Values from experiment

formula	melting point (experimental) [K]
K2Se3 (Cmc21)	653
PbCl2 (Pnma)	774
Cr3.28Pt0.72 (Pm-3n)	1873
La2Zn17 (R-3m)	1235
Te (P3121)	723